Experimental results

composition & method & heat capacity [J/(mol K)] \\
\hline
BaS (Fm-3m, 298.15 K) & experiment & 49 \\
Ca (Fm-3m, 298.15 K) & experiment & 26 \\
InSb (F-43m, 298.15 K) & experiment & 50 \\
Y2Cu2O5 (Pna21, powder, 298.15 K) & experiment & 184 \\
In0.5Sb0.5 (F-43m, 298 K) & experiment & 25 \\
NiSi (Pnma, 298.15 K) & experiment & 46 \\
PbO2 (P42/mnm, 298.15 K) & experiment & 61 \\
SnO2 (P42/mnm, 298.15 K) & experiment & 53 \\